| Compound | Eg (eV) |
|---|---|
| FeOCl | 1.9 |
| NaV2O5 | 0.9 |